Some typical values of the energy gap are 1.88 eV for Cu2CdGeS3.2Se0.8, 0 eV for CuCr2Se4, 1.73 eV for Hf3SeS5, 1.35 eV for copper selenophosphate (Cu3PSe4), 2.65 eV for Zn0.12Mn0.88Ga2Se4, 1.45 eV for mercury indium selenide (HgIn2Se4), 2.06 eV for Cs2SnP2Se6, 1.26 eV for Tl2SnHgSe4, 2.1 eV for C4H19Cs19Hg7N4Se19 and 2.61 eV for Cu1.1Al0.9Se1.9.